The forbidden gap of UAu2Si2 is 0 eV, as it is metallic. LaAuSb2 is metallic, so its forbidden gap is 0 eV. GaAs's forbidden gap is 1.42 eV. SrFe4As12 is a metal (Eg = 0 eV). It takes 2.01 eV to lift an electron across the forbidden gap of Ca5As2(NH)2. With a forbidden gap of about 1.8 eV, Rb7NbAs4 is a semiconductor.